Values from experiment

LiInW2O8 (C2/c, 293 K) by measurement -> unit cell 11.47 Å³ per atom